Bandgap
- Rb2PdC2: 2.77 eV
- LaPdBi: 0.05 eV
- Ta3Pd3Te14: 0 eV
- CaPd2Bi2: 0 eV